The valence and conduction bands of AsSBr are separated by 2.5 eV. The accepted value for the band gap of CsPbBr0.6Cl2.4 is 2.79 eV. Ce3Br(SiS4)2 (Eg = 2.82 eV) is a semiconductor. TlPb2Br0.5I4.5's band gap is about 2.39 eV.